What is the band gap of copper(I) ferrite? It is 1.5 eV. The conduction band of GdV2BiO8 lies 2.6 eV above its valence band. Take the band gap of scandia (Sc2O3) to be approximately 6.0 eV. The band gap of BaZr0.92Fe0.08O3 is around 3.2 eV.